The band gap of RhSi3Th is 0 eV, as it is metallic. URhIn5 is a metal, with no band gap. B2LaRh3 has a band gap of 0 eV. It is a metal. How wide is the band gap in Rh2S3? It's about 0.8 eV. PrRh2Si2 is a metal ($E_g$ = 0 eV). The band gap of TiRh is 0 eV, as it is metallic. What is the band gap of LaRhSi2? It has none, as it is a metal. Rh3Te4 has no band gap: it is a metal. What is the band gap of Ce2Ge5Rh3? It has none, as it is a metal. CeRhSi2 has no band gap: it is a metal.